What is the band gap of copper manganese tin selenide (Cu2MnSnSe4)? It is 0.88 eV.

It takes 1.21 eV to lift an electron across the band gap of YMn2O5.

Trimanganese tellurate is characterized by a band gap of around 2.6 eV.

Holmium manganite is characterized by a band gap of approximately 1.35 eV.

The band gap of Mn15Si26 is 0.7 eV.

The conduction band of MnP4 (C2/c) lies about 0.28 eV above its valence band.